Laboratory data

Researchers measured Mo2P3Pb2BrO15 (Fdd2) and found that its unit cell is a = 12.931 Å, b = 31.721 Å, c = 12.905 Å, 14.38 Å³ per atom. When CaFe1.4Co0.6Ge2 (I4/mmm) is measured, the unit cell is a = 4.007 Å, c = 10.52 Å. Researchers measured H9C6NO2 (P212121, 100 K) and found that its unit cell is a = 4.382 Å, b = 7.713 Å, c = 19.039 Å, 8.94 Å³ per atom. When BeTe (F-43m, zincblende) is measured, the unit cell is a = 5.627 Å. When CaFe1.06Co0.94Ge2 (I4/mmm) is measured, the unit cell is a = 4.007 Å, c = 10.456 Å. When CuGa0.13In0.87Te2 (I-42d) is measured, the unit cell is a = 6.154 Å, c = 12.305 Å. Researchers measured CePdCd (P-62m) and found that its unit cell is c = 4.058 Å. When Ag2O (Pn-3m) is measured, the unit cell is a = 4.718 Å, 17.50 Å³ per atom. When H11C5N3O4 (P21/c, 293 K) is measured, the unit cell is 8.69 Å³ per atom. When Fe7Pb7F34 (C2/m) is measured, the unit cell is 14.24 Å³ per atom. Researchers measured C10H3Br2Cl2IN2 (P1, 110 K) and found that its unit cell is 16.71 Å³ per atom. When C8H9O3 (P-1, 299 K) is measured, the unit cell is 9.42 Å³ per atom. Researchers measured CaTi0.5Si1.5O5 (C2/c, monoclinic titanite A2/a, A2/a setting, 300 K) and found that its unit cell is a = 6.788 Å, b = 8.546 Å, c = 6.456 Å. When CsBe2BO3F2 (R32, 293 K) is measured, the unit cell is a = 4.457 Å, c = 21.31 Å, 13.58 Å³ per atom. When Er0.75Ca0.25MnO3 (Pnma, 295 K) is measured, the unit cell is a = 5.648 Å, b = 7.428 Å, c = 5.27 Å. Researchers measured YbMg2 (P63/mmc) and found that its unit cell is a = 6.234 Å, c = 10.1 Å, 28.33 Å³ per atom.